Laboratory data

Co (P63/mmc, 4.2 K): Relative change of the saturation magnetization per unit mass of hcp Co with hydrostatic pressure, d ln(sigma0)/dp, at 4.2 K (negative: the moment falls under compression; uncertainty 0.4). Obtained indirectly from the measured c-axis forced magnetostriction, assumed isotropic by measurement -> value -3.4 10^-4 per kbar